For Bi1.5Sb0.5YO4Cl, the band gap is 2.1 eV. $E_g$(ErNi0.96Sb) = 0.1 eV. For Sb₄Cl₂O₅, the band gap is 3.4 eV. K₆Sb₁₂O₁₈(SbS₃)₂ is a semiconductor whose band gap is approximately 2.25 eV.